Sr₅Ta₄O₁₅ has a wider band gap (4.75 eV) than K₃Li₂Nb₅O₁₅ (3.2 eV).

H₂O is known to have a band gap of 7.4 eV.

The band gap in CsTaWO₆ amounts to around 3.5 eV.

AgIn(WO₄)₂ has a band gap of approximately 3.12 eV.

GaInO₃ is a wide-gap material with a band gap of around 3.3 eV.

The conduction band of NaEr(MoO₄)₂ lies 3.69 eV above its valence band.

Take the band gap of BiMnO₃ to be 0.9 eV.

Going from Cs₂O to Na₂W₄O₁₃, the band gap rises from 2.0 eV to 3.1 eV.